Bi2K has no gap: it is a metal.

The valence and conduction bands of Cs3Sb0.48Bi1.52Cl9 are separated by 2.88 eV.

What is the gap of Bi2Te1.6S1.4? It is about 0.2 eV.

Cs3Bi1.34Sb0.66Br9 exhibits a gap of about 2.49 eV.